| Crystal | $E_g$ (eV) |
|---|---|
| CuNbN2 | 1.3 |
| niobium germanium carbide (Nb2GeC) | 0 |
| diniobium pentoxide | 3.4 |
| Lu3NbO7 | 3.8 |
| strontium metaniobate | 4.18 |
| bismuth calcium niobate (CaBi2Nb2O9) | 3.46 |
| niobium tetratelluride | 0 |
| Nb2SnO6 | 2.3 |
| Nb2Be17 | 0 |
| BaNbO2N | 1.7 |